composition & method & unit cell \\
\hline
Sr5In3 (I4/mcm) & experiment & a = 8.744 Å, c = 16.429 Å, 39.25 Å³ per atom \\
TlBr (Pm-3m) & experiment & a = 3.984 Å \\